composition, source, ordered moment [μB]
"Ba2Mn3Sb2O2 (I4/mmm, for Mn, 6 K)", experimental, 3.56
"NiO (Fm-3m, at 2 K, by neutron diffraction, on a powder, for Ni)", experimental, 1.94
"AlCo2Tb2 (Immm, give or take 0.15, at 2 K, by neutron diffraction, on a polycrystal, for Tb)", experimental, 8.86
"NiS (P63/mmc, powder, for Ni, 4.2 K)", experimental, 1.66
"KCoF3 (Pm-3m, powder, for Co)", experimental, 3.33
"CoGeO3 (C2/c, for Co, 3 K)", experimental, 4.39
"Cu0.966Zn0.034GeO3 (Pmma, for Cu)", experimental, 0.22
"Cu(C2N3)2 (Pnnm, powder, for Cu)", experimental, 1.05
"Mn3WO6 (R3, powder, Ni3TeO6-type, for Mn, 5 K)", experimental, 4.4
"CoV2O4 (Fd-3m, powder, cubic spinel, for Co, 5 K)", experimental, 2.89
"KCo2Se2 (I4/mmm, for Co)", experimental, 0.72
"Ni3(SeO3)3H2O (P-1, powder, triclinic selenite hydrate, for Ni, 2 K)", experimental, 2.3
"LaOFeAs (Cmme, powder, orthorhombic low-temperature phase, for Fe, 2 K)", experimental, 0.63
"Sr2YbRuO6 (P21/c, powder, for Yb, 10 K)", experimental, 0.92
"CeRh2Si2 (I4/mmm, tetragonal, for Ce)", experimental, 1.4
"UPSe (P4/nmm, powder, for U, 4 K)", experimental, 1.35
"UAlIr (P-62m, for U)", experimental, 0.93
"Li2CoCl4 (Cmmm, powder, for Co, 1.5 K)", experimental, 2.1
"Mn2Sb (P4/nmm, for Mn)", experimental, 2.13
"GdInCu4 (F-43m, powder, for Gd, 2 K)", experimental, 6.9
"PrCo2Si2 (I4/mmm, powder, for Pr, 4.2 K)", experimental, 3.19
"Nd2PdSi3 (P6/mmm, AlB2-type hexagonal, Pd/Si disordered, for Nd, 1.5 K)", experimental, 2.08
"HoRhSn (P-62m, give or take 0.2, at 1.5 K, by neutron diffraction, for Ho)", experimental, 8.78
"Fe2.9GeTe2 (P63/mmc, hexagonal layered Fe3GeTe2 type, for Fe)", experimental, 2.2
"CeTiGe3 (P63/mmc, powder, hexagonal perovskite BaNiO3-type, for Ce)", experimental, 1.5
"Fe2PO5 (Pnma, the larger of two iron sites, at 12.1 K, for Fe)", experimental, 4.22
"BaCr2As2 (I4/mmm, powder, ThCr2Si2 type tetragonal, for Cr, 2 K)", experimental, 1.88
"NaMnAs (P4/nmm, at 14 K, by neutron diffraction, for Mn)", experimental, 4.01
"UIrGe (Pnma, orthorhombic TiNiSi-type, antiferromagnetic, for U)", experimental, 0.36
"Li2MnO3 (C2/m, powder, for Mn, 6 K)", experimental, 2.345
"Mn3CoGe (P213, powder, for Mn, 10 K)", experimental, 2.39
"CaMnSi (P4/nmm, roughly, by neutron diffraction, for Mn)", experimental, 3.3